Experimental results

| formula | value [emu/cm3], measured |
|---|---|
| FeRh (Pm-3m, film): Approximate magnetization of the ferromagnetic phase just above the antiferromagnetic-to-ferromagnetic transition (not a low-temperature value), the same for (001) films under biaxial compression (c/a = 1.016) and biaxial tension (c/a = 0.993): no change with strain was resolved | 1100 |
| Co23B6 (Fm-3m, film): Room-temperature saturation magnetisation of Co23B6 with about 46% of the Co replaced by Fe (the value itself, not a change; Fe raises it from the roughly 880 emu/cm3 that the source quotes for pure Co23B6) | 1470 |
| MnAlGe (P4/nmm, film, 5 nm): Room-temperature saturation magnetization (approximate, the value itself and not a change) of a (001)-textured polycrystalline MnAlGe film only 5 nm thick, held between MgO buffer and capping layers | 200 |